Table 7. Bandgap of some solids
Material	E_g (eV)
Tl2SnTe5	0.25
TlGaS2	2.45
Tl2Mo6Se6	0
TlBiP2Se6	1.23
TlNi2S2	0
TlInTe2	0.86